Q: What plasma energy has been measured for BaFe2As2 (I4/mmm, in the basal plane)?
A: 1.6 eV.

Task: give the experimental result for NiSi (Pnma).
Answer: plasma energy 3.8 eV